Cs₄PbI₆ has a 3.38 eV bandgap. Eg(rubidium hexaiodoplatinate (Rb₂PtI₆)) = 1.33 eV. AsI₃(S₈)₃ is characterized by a bandgap of 2.31 eV. Sb0.4Bi0.6SeI possesses a bandgap of 1.34 eV. With a bandgap of about 3.5 eV, cadmium diiodide (CdI₂) is a wide-gap material. The bandgap of thallium lead iodide (2.3 eV) is narrower than that of Cs₂NaYI₆ (3.65 eV). How wide is the bandgap in C₁₈H₄₂Bi₂I₉N₃? It's 2.02 eV. The bandgap in (TaSe₄)₂I amounts to about 0.26 eV. Ho₄O₄Se₃ is a semiconductor. Its bandgap is approximately 1.34 eV.